Consider Ag₂ZrF₂(SeO₃)₂, which has a forbidden gap of around 3.12 eV.

C₇H₈N₂O₂'s forbidden gap is about 2.49 eV.